Table 7. Energy gap of some solids
Material	$E_g$ (eV)
ZnCu1.6Ag0.4SnSe4	0.95
AgBiO3	0.87
Ag2BaSiS4	2.2
AgScO2	3.8
AgMg	0
Ag0.65Bi0.45I2	1.5